CaMg₂AlN₃ is a wide-gap material. Its band gap is 3.54 eV. Mn₃AlN is a metallic conductor, and has no band gap. CeAl₃Ni₂ is metallic, so its band gap is 0 eV. LaAlO₃ is an insulator with a band gap of 5.6 eV. NaAlSi has a band gap of 0 eV. It is a metal. The band gap of CePd₂Al is 0 eV, as it is metallic. The conduction band of YbAlO₃ lies about 5.0 eV above its valence band. Al₂Te₃ (Eg = 2.5 eV) is a semiconductor. AlP's band gap is 2.45 eV. Ca₂Al₃Si₄ is metallic, so its band gap is 0 eV.